Experiment gives PuFe2 (Fd-3m, for Pu) an ordered moment of 0.39 μB.